Experiments find that Sb2OsC4O4F12 (Pna21, 203 K) has a unit cell of a = 15.903 Å, b = 10.366 Å, c = 8.781 Å, 15.74 Å³ per atom.